Band-gap energy
- Sr2TaInO6: 3.84 eV
- EuIr4In2Ge4: 0.26 eV